C14H8S2's band gap is 3.25 eV.

C18H14N2O2S2 (E_g = 2.46 eV) is a semiconductor.